Experimental results

| compound | magnetic order, measured |
|---|---|
| CoO6U2 (P321, multi-sinusoidal, with k = (0, 0, 1/6), at 10 K, by neutron diffraction) | antiferromagnetic |
| PdCoO2 (R-3m, by magnetic susceptibility and heat capacity, on aligned single crystals) | none |
| EuIr2Si2 (I4/mmm) | none |
| CeTiGe3 (P63/mmc, hexagonal perovskite BaNiO3-type) | ferromagnetic |